Band gap
- NH₄Be₂BO₃F₂: 8.12 eV
- lutetium dihydride (LuH₂): 0 eV
- magnesium nickel hydride: 1.68 eV
- C₁₆H₂₄Br₂Cl₂CuN₂: 2.09 eV
- Rb₂HC₃N₃O₃: 4.96 eV
- CH₄N₂O: 6.18 eV